Laboratory data

By experiment, one obtains for Mn2Mo3O8 (P63mc, powder, 298 K) a unit cell of a = 5.801 Å, c = 10.273 Å.

By experiment, one obtains for EuAg4Sb2 (R-3m, trigonal CaCu4P2-type, hexagonal setting, 300 K) a unit cell of a = 4.719 Å, c = 24.661 Å.

By experiment, one obtains for SrRh2B2 (Fddd) a unit cell of c = 5.989 Å.

Measurements on C2H5N4Cl (P21/c, 293 K) yield a unit cell of 11.48 Å³ per atom.